The forbidden gap is 2.3 eV for cadmium ferrite (CdFe2O4), 0.18 eV for Al2(FeSi)3, 0 eV for CrFeAs, 0.16 eV for BaFe2S3, 0 eV for KFe2As2, 1.9 eV for monocalcium ferrite, 0 eV for CeFe2Ge2, 2.2 eV for diiron trioxide (Fe2O3), 3.2 eV for BaZr0.92Fe0.08O3 and 1.67 eV for CrFeO3.